| Compound | $E_g$ (eV) |
|---|---|
| Al0.08In1.92Se3 | 1.8 |
| BiCuSeO | 0.8 |
| Nb₃Se₄ | 0 |
| RhSe₃ | 0.7 |